Ti0.2Ta0.8S2 is a metallic conductor, and has no band gap.

With a band gap of about 1.3 eV, CeTmS₃ is a semiconductor.